Experimental results

Measurements on Tb2Co2Al (Immm, polycrystal, for Tb, 2 K) yield an ordered moment of 8.9 μB.
By experiment, one obtains for Sr3Ir2O7 (Ccce, tetragonal Ruddlesden-Popper n=2, for Ir) an ordered moment of 0.52 μB.
By experiment, one obtains for HoMgSn (I4/mmm, powder, for Ho, 2 K) an ordered moment of 9.9 μB.
Measurements on NaFe(GeO3)2 (C2/c, for Fe) yield an ordered moment of 4.1 μB.
By experiment, one obtains for SeCuO3 (P21/c, monoclinic, for Cu, 1.5 K) an ordered moment of 0.73 μB.
By experiment, one obtains for LaPr3(CoP)8 (I4/mmm, for Pr, 4 K) an ordered moment of 2.5 μB.
By experiment, one obtains for CaMnSi (P4/nmm, powder, for Mn) an ordered moment of 2.8 μB.
Measurements on PrB6 (Pm-3m, for Pr, 1.74 K) yield an ordered moment of 1.8 μB.
By experiment, one obtains for TbNi2Si2 (I4/mmm, polycrystal, for Tb, 4.2 K) an ordered moment of 8.8 μB.
By experiment, one obtains for Cs2FeAgCl6 (Fm-3m, powder, for Fe, 1.5 K) an ordered moment of 3.5 μB.
By experiment, one obtains for EuMnAsF (P4/nmm, powder, ZrCuSiAs-type (1111) tetragonal, for Mn, 10 K) an ordered moment of 3.4 μB.
Measurements on CaFeSeO (Cmc21, powder, for Fe, 5 K) yield an ordered moment of 3.5 μB.